For KHfCuSe3, $E_g$ = 1.3 eV. It takes 1.79 eV to lift an electron across the gap of In1.2Ga0.8HgSe4. GdMo6Se8 is metallic, so its gap is 0 eV. AgAlP2Se6 is known to have a gap of 2.42 eV.